The conduction band of GeV₄S₈ (F-43m) lies 0.3 eV above its valence band.

YVSe₂O₈ is known to have a gap of approximately 2.7 eV.